Values from experiment

Researchers measured FeNi2Se4 (C2/m, polycrystal, 300 K) and found that its resistivity is 200 μΩ cm.

When Ru (P63/mmc, hcp, along c, 300 K) is measured, the resistivity is 5.82 μΩ cm.

When LuBiPt (F-43m, 295 K) is measured, the resistivity is 137 μΩ cm.

When CoS2 (Pa-3, 295 K) is measured, the resistivity is 260 μΩ cm.

Researchers measured CoAs (Pnma, polycrystal, 300 K) and found that its resistivity is 496 μΩ cm.

Researchers measured NdPt3Si (P4mm, polycrystal, 295 K) and found that its resistivity is 86.7 μΩ cm.

When TiN (Fm-3m, 298 K) is measured, the resistivity is 13 μΩ cm.

When Ni (Fm-3m, 295 K) is measured, the resistivity is 7.04 μΩ cm.

When CuCr2S4 (Fd-3m, 295 K) is measured, the resistivity is 900 μΩ cm.

When Ti2In5 (P4/mbm, 295 K) is measured, the resistivity is 50 μΩ cm.

When RuO2 (P42/mnm, 295 K) is measured, the resistivity is 35.2 μΩ cm.

When Na (Im-3m, polycrystal, 293 K) is measured, the resistivity is 4.77 μΩ cm.

Researchers measured LaH2 (Fm-3m, 295 K) and found that its resistivity is 30 μΩ cm.

When ZrSi2 (Cmcm, 295 K) is measured, the resistivity is 35 μΩ cm.

Researchers measured SrVO3 (Pm-3m, film, 16 nm, 300 K) and found that its resistivity is 230 μΩ cm.

Researchers measured Nb3Al (Pm-3n, polycrystal, 295 K) and found that its resistivity is 90 μΩ cm.

When LiAl (Fd-3m, 295 K) is measured, the resistivity is 27 μΩ cm.

Researchers measured PdSb2 (Pa-3, pyrite-type cubic, 300 K) and found that its resistivity is 75.9 μΩ cm.

Researchers measured Zn (P63/mmc, in the basal plane, at 273 K, on a single crystal) and found that its resistivity is 5.39 μΩ cm.

When Ho (P63/mmc, polycrystal, 295 K) is measured, the resistivity is 81.4 μΩ cm.

When Sr (Fm-3m, polycrystal, 293 K) is measured, the resistivity is 13.2 μΩ cm.

Researchers measured Ti3GeC2 (P63/mmc, 295 K) and found that its resistivity is 26 μΩ cm.

Researchers measured SnSb (R-3m, 295 K) and found that its resistivity is 28 μΩ cm.

When YNi2B2C (I4/mmm, 300 K) is measured, the resistivity is 36 μΩ cm.